Forbidden gap
- CaAu5: 0 eV
- PrAu2Si2: 0 eV